The gap is 1.11 eV for Ag₃SI (β), 2.89 eV for NaInS1.5Se0.5, 2.81 eV for Cs₂Hg₃S₄, 2.7 eV for ZnS₂, 2.38 eV for Ba₂SnS₅, 2.42 eV for RbEr₂AsS₇, 3.04 eV for Cu₂SrSiS₄, 3.7 eV for CsGdZnS₃, 1.4 eV for MoWS₄ and 1.55 eV for Cu₂PbGeS₄.